Sr5Nb4O15 is a wide-gap material with a forbidden gap of approximately 4.04 eV. E_g(Ti0.9375V0.0625O2) = 2.91 eV. Ag2Nb4O11 is a wide-gap material. Its forbidden gap is about 3.1 eV. For La4Se3O4, the forbidden gap is approximately 1.89 eV. CsIn0.33W1.67O6's forbidden gap is approximately 3.5 eV. Sm4Se3O4 (E_g = 1.9 eV) is a semiconductor. The valence and conduction bands of burnt lime (CaO) are separated by around 7.0 eV. Bi2Ga4O9 is a semiconductor whose forbidden gap is around 2.75 eV. Take the forbidden gap of magnesium monoxide to be 7.8 eV. With a forbidden gap of approximately 1.9 eV, ferric oxychloride is a semiconductor.